| Material | Eg (eV) |
|---|---|
| Al4SiO8 | 7.7 |
| chromium aluminium carbide (Cr2AlC) | 0 |
| nickel monoaluminide | 0 |
| Zr3Al2 | 0 |
| hafnium trialuminide | 0 |
| magnesium thioaluminate | 4.14 |
| Al2NpPd5 | 0 |
| triiron aluminide (Fe3Al) | 0 |
| Al0.08In1.92Se3 | 1.8 |
| Al0.9In1.1Se3 | 2.3 |